Indium hydroxide exhibits a band gap of about 5.15 eV.

Cesium sodium indium chloride is characterized by a band gap of 4.9 eV.

The band gap of EuAuIn is 0 eV, as it is metallic.

With a band gap of approximately 1.25 eV, indium(II) selenide is a semiconductor.